Sr2SiS4 is a wide-gap material. Its band gap is approximately 4.35 eV.

The band gap is 3.1 eV in SrCuSF, against 1.3 eV in SrP2.

Eg(Sr0.93La0.07TiO3) = 3.15 eV.

How wide is the band gap in SrMg3SiN4? It's 3.9 eV.

Eg(Sr2MgMoO6) = 2.7 eV.